Table 4. Band gap of some solids
Material	E_g (eV)
Cd3As1.32P0.68	0.23
AgCdAsS₃	2.2
Cd0.5Ca0.5O	2.83
Cd0.245Hg0.755Te	0.14
Hg0.8Cd0.2Te	0.17
Pb0.9Cd0.1I2	2.4